Experimental results

In the laboratory, KF (Fm-3m, 298 K) shows a Poisson's ratio of 0.27. According to lab measurements, NaI (Fm-3m, 300 K) has a Poisson's ratio of 0.28. In the laboratory, Ti2AlC (P63/mmc, polycrystal) shows a Poisson's ratio of 0.19. According to lab measurements, ZnTe (F-43m) has a Poisson's ratio of 0.3. According to lab measurements, UO2 (Fm-3m, 298 K) has a Poisson's ratio of 0.32. In the laboratory, TaSi2 (P6222, 295 K) shows a Poisson's ratio of 0.19. In the laboratory, Mo5SiB2 (I4/mcm) shows a Poisson's ratio of 0.27. According to lab measurements, HgTe (F-43m) has a Poisson's ratio of 0.34.